Fe(IO3)3 is characterized by a bandgap of 2.1 eV. La4Se3O4 has a bandgap of 1.89 eV. Tm2O3 has a wider bandgap (5.4 eV) than Ba2TeO (2.93 eV). CsVO3's bandgap is 3.1 eV. SrB4O7 possesses a bandgap of about 10.33 eV. The bandgap of ZrV2O7 (2.05 eV) is narrower than that of Zn0.4Mg0.6WO4 (4.76 eV). CsHgNCl2O3 ($E_g$ = 3.1 eV) is a wide-gap material. For LaScO3, $E_g$ = 6.0 eV.